Li₂Pd₃B is a metal, with no bandgap. Lithium triborate (LiB₃O₅)'s bandgap is around 7.78 eV. YCo₃B₂ has no bandgap: it is a metal. The bandgap of Pd₅B₂ is 0 eV, as it is metallic. YNi₄B is a metallic conductor, and has no bandgap. The accepted value for the bandgap of silicon triboride (SiB₃) is about 2.0 eV.